CaLa₂Ti₃O₁₀ is characterized by a band gap of 3.4 eV.

What is the band gap of CaIrSi₃? It has none, as it is a metal.

Another example is Ca0.999Eu0.001MgSi2O6, with a band gap of around 7.9 eV.

Ca₅Mg₄(VO₄)₆ is a semiconductor. Its band gap is 2.59 eV.

For CaFe₂O₄, the band gap is about 1.9 eV.

For CaAu₅, the band gap is zero.